What is the bandgap of Mn3Sn? It has none, as it is a metal. Nb2SnO6 has a 2.3 eV bandgap. What is the bandgap of USn3? It has none, as it is a metal. How wide is the bandgap in Cu2ZnSnSe4? It's approximately 1.0 eV.